The gap is 1.86 eV for Bi₂BrIO₂, 1.8 eV for Cs₂TiBr₆, 1.78 eV for Bi₄BrI₃O₄, 1.87 eV for CsSnCl0.3Br2.7, 3.5 eV for ScBr₃, 2.79 eV for CsPbBr0.6Cl2.4, 2.74 eV for RbGeBr₃, 3.6 eV for HgBr₂, 0.37 eV for Nb₃Br₈ and 1.95 eV for Ag₆PS₅Br.